| Material | Eg (eV) |
|---|---|
| AuZn | 0 |
| Li0.8Zn0.2Ge1.8Ga0.2N3 | 3.54 |